Measured properties

| composition | value [Nb fraction x in Mo1-xNbxN], measured |
|---|---|
| MoN (P-6m2, film): Approximate highest Nb fraction x on the Mo site at which sputtered Mo1-xNbxN films turn from rock salt into the hexagonal WC-type solid solution on annealing in ammonia at 900 degC (more Nb stabilises rock salt; films with x above about 0.59 do not transform) | 0.38 |